formula, source, value [muB/Fe]
"BaFeO3 (Pm-3m): Approximate moment per Fe in the field-induced ferromagnetic state of cubic Sr1-xBaxFeO3, given as one value for the whole series from BaFeO3 to SrFeO3 (replacing Ba by Sr leaves it about unchanged)", measured, 3.5